Bandgap
- scandium iodate (Sc(IO3)3): 4.52 eV
- Ca3Ti2O7: 3.94 eV
- NaAu(IO3)4: 2.6 eV
- SrLa4Ti4O15: 3.82 eV